Table 7. Band gap of some solids
Material	E_g (eV)
SrSi6N8	3.6
Sr2InO3CuS	2.29